The band-gap energy is 3.2 eV for PGO (Pb5Ge3O11) and 0.74 eV for Si0.096Ge0.882Sn0.022.